Measured properties

Cs2TeBr6 (Fm-3m) | lab-measured | unit cell a = 10.888 Å, 35.85 Å³ per atom
Gd5Pt2In4 (Pbam, polycrystal, 295 K) | lab-measured | unit cell a = 8.046 Å, b = 18.204 Å
HoFeO3 (Pnma) | lab-measured | unit cell a = 5.591 Å, b = 7.602 Å, c = 5.278 Å, 11.22 Å³ per atom
VC0.85N0.15 (Fm-3m) | lab-measured | unit cell a = 4.156 Å
ZnH12S2O12 (P-1) | lab-measured | unit cell 10.69 Å³ per atom
Dy2Pd2Pb (P4/mbm) | lab-measured | unit cell a = 7.75 Å, c = 3.657 Å, 21.96 Å³ per atom
LaNi5P3 (Cmcm) | lab-measured | unit cell a = 3.642 Å, b = 11.716 Å, c = 11.494 Å, 13.62 Å³ per atom
Fe3WC14S2O14 (C2/m) | lab-measured | unit cell 16.29 Å³ per atom
Mn2AlB2 (Cmmm, ceramic, orthorhombic Fe2AlB2-type MAB phase) | lab-measured | unit cell a = 2.919 Å, b = 11.06 Å, c = 2.901 Å
ZnCl2 (I-42d) | lab-measured | unit cell a = 5.4 Å, c = 10.35 Å
YFe5 (P6/mmm) | lab-measured | unit cell a = 4.87 Å, c = 4.06 Å, 13.90 Å³ per atom
Bi4Cl3IO4 (P4/nmm) | lab-measured | unit cell a = 3.895 Å
LiYbO2 (I41/amd, powder, tetragonal, stretched diamond Yb lattice, 1.5 K) | lab-measured | unit cell a = 4.382 Å, c = 10.062 Å
Ag2C5O5N3H3 (P21/c, 150 K) | lab-measured | unit cell 11.20 Å³ per atom
MoIr3 (P63/mmc, polycrystal) | lab-measured | unit cell a = 5.487 Å, c = 4.385 Å
Ag3O4 (P21/c) | lab-measured | unit cell 12.84 Å³ per atom
SrPd3O4 (Pm-3n, powder, cubic NaPt3O4 type) | lab-measured | unit cell a = 5.826 Å
HoMgSn (I4/mmm, powder) | lab-measured | unit cell a = 4.358 Å, c = 15.784 Å
Sr2Pr(FeO3)3 (C2/c, 80 K) | lab-measured | unit cell b = 5.444 Å
GdGa1.23Si0.77 (I41/amd, 120 K) | lab-measured | unit cell c = 14.304 Å
Ho3InN (Pm-3m) | lab-measured | unit cell a = 4.761 Å, 21.59 Å³ per atom
CdH4C4N10 (Pbcn, 296 K) | lab-measured | unit cell a = 7.908 Å, b = 10.832 Å, c = 9.496 Å, 10.70 Å³ per atom
MoAs2 (C2/m, powder, monoclinic OsGe2-type, C12/m1 setting) | lab-measured | unit cell a = 9.062 Å, b = 3.296 Å, c = 7.715 Å
RbSO2F (P21/m) | lab-measured | unit cell 19.46 Å³ per atom